[measured] MoN (P-6m2, film): Approximate highest Nb fraction x on the Mo site at which sputtered Mo1-xNbxN films turn from rock salt into the hexagonal WC-type solid solution on annealing in ammonia at 900 degC (more Nb stabilises rock salt; films with x above about 0.59 do not transform): value = 0.38 Nb fraction x in Mo1-xNbxN